tantalum nickel sulfide
Band-gap energy: 0.27 eV

TlTaS3
Band-gap energy: 0.78 eV

HfS1.2Se0.8
Band-gap energy: 1.66 eV

LaOBiS2
Band-gap energy: 1.0 eV

Cu2GeS2.4Se0.6
Band-gap energy: 1.57 eV

TaSSe
Band-gap energy: 0 eV

Ag2BaSnS4
Band-gap energy: 1.88 eV

PrSF
Band-gap energy: 2.6 eV

CeErS3
Band-gap energy: 1.3 eV

bismuth disulfide (BiS2)
Band-gap energy: 1.1 eV